Laboratory data

By experiment, one obtains for C10H28I4N2Pb (P21/c, 273 K) a unit cell of 12.72 Å³ per atom. Measurements on AgYbS2 (Fm-3m) yield a unit cell of a = 5.491 Å. By experiment, one obtains for NaErS2 (R-3m) a unit cell of a = 3.939 Å, c = 19.98 Å. By experiment, one obtains for YbMn2Sb2 (P-3m1, trigonal CaAl2Si2-type, 300 K) a unit cell of a = 4.528 Å, c = 7.448 Å. Measurements on Cs3Nb2AsSe11 (Cc) yield a unit cell of 31.08 Å³ per atom. Measurements on Ge0.985Ti0.015Te (R3m, 295 K) yield a unit cell of a = 4.167 Å, c = 10.636 Å. By experiment, one obtains for Pu5Os3 (I4/mcm) a unit cell of a = 10.882 Å, c = 5.665 Å, 20.96 Å³ per atom. Measurements on Sr3Cu8Sn4 (P63mc) yield a unit cell of a = 9.328 Å, c = 7.883 Å.